The forbidden gap is 2.1 eV for Bi2Fe4O9, 1.67 eV for CrFeO3, 1.5 eV for CFTS (Cu2FeSnS4), 0 eV for Lu2Fe3Si5, 2.07 eV for holmium orthoferrite and 0.55 eV for PbFe2Te4.